Table 9. Band-gap energy of some solids
Material	Eg (eV)
LiEuPSe4	2.0
UPS	0
ScV0.1P0.9O4	4.24
RuPAs	0.8
Fe2P	0
PdP2	0.65